MgZn₅ is metallic, so its band gap is 0 eV. For Li0.02Mg0.99Zr0.99N2, E_g = 2.0 eV. Mg(ScS₂)₂ has a band gap of around 3.0 eV. BaFMgBi has a 0.9 eV band gap.